| Compound | E_g (eV) |
|---|---|
| diboron trisulfide | 3.7 |
| AgAsS2 | 2.08 |
| Sr18Ge9O5S31 | 3.61 |
| copper tungsten sulfide (Cu2WS4) | 2.1 |
| KZrCuS3 | 1.4 |
| CdLa2S4 | 2.6 |
| SnS1.25Se0.75 | 1.71 |
| osmium(IV) sulfide (OsS2) | 2.0 |
| chromium(III) sulfide (Cr2S3) | 0.9 |
| Cu3NbS3.2Se0.8 | 2.43 |